Values from experiment

- CeAlGe (I41md): Slope of the antiferromagnetic ordering (Néel) temperature of CeAlGe with hydrostatic pressure (not uniaxial stress), up to 2.4 GPa, in the first of two crystals; positive means that TN, about 5 K at ambient pressure, rises on compression: value (measured) 0.41 K/GPa
- B6P (R-3m, polycrystal): Slope of the congruent melting temperature with pressure, dTm/dP (positive: melting point rises under compression), linear fit up to 26 GPa; uncertainty 6 K/GPa: value (measured) 23 K/GPa
- MnTe2 (Pa-3, powder): Slope of the antiferromagnetic Néel temperature of MnTe2 with hydrostatic pressure (not biaxial strain), linear fit over 0-8 GPa; positive means that compression raises the Néel temperature: value (measured) 12 K/GPa
- Y2C3 (I-43d): Slope dTc/dP of the superconducting transition temperature of Y2C3 under hydrostatic pressure below 2 GPa: lower end of the reported range of 0.2 to 0.35 K/GPa (positive means Tc rises with pressure): value (measured) 0.2 K/GPa